The band-gap energy is 6.0 eV for CaI2, 1.19 eV for Li3CaMnN3, 1.29 eV for Ca3Mn2O7 and 3.2 eV for CaMg2N2.